Ga1.8In0.2O3
Band gap: 4.36 eV

CdIn2Se4 (α)
Band gap: 1.51 eV

In(OH)3
Band gap: 5.15 eV

Ba2YInSe5
Band gap: 2.31 eV

Sr2TaInO6
Band gap: 3.84 eV

In0.91Ga0.09As
Band gap: 0.47 eV

In0.99Ga0.01As
Band gap: 0.41 eV

NaInO2
Band gap: 3.9 eV

Hg3In2Te6
Band gap: 0.72 eV

InGaS3
Band gap: 2.73 eV